Table 2. Gap of some solids
Material	$E_g$ (eV)
AgGa0.5In0.5Se2	1.4
LuGa₅Co	0
InGaZnO₄	3.5
YGa₂	0
BaGa₂Sb₂	0.35
GaTe	1.66